Measured properties

compound, source, unit cell
"CH6O5N8 (P21/m, 100 K)", lab-measured, 9.95 Å³ per atom
"DyAl3B4O12 (R32, 100 K)", lab-measured, "a = 9.294 Å, c = 7.235 Å, 9.02 Å³ per atom"
"Tb2Mn3Cu9P7 (P-6, 173 K)", lab-measured, "a = 9.602 Å, c = 3.787 Å, 14.40 Å³ per atom"
Ba3BPO3 (P63/mmc), lab-measured, "a = 5.502 Å, c = 13.506 Å, 22.13 Å³ per atom"